Values from experiment

formula	value (experimental) [O fraction x in HfC1-xOx]
HfC (Fm-3m, powder, 1923 K): Solubility limit of oxygen in rock-salt HfC at 1650 °C: the largest fraction x of C sites taken by O in HfC1-xOx made by carbothermal reduction, 0.10 ± 0.03 (HfC0.90O0.10)	0.1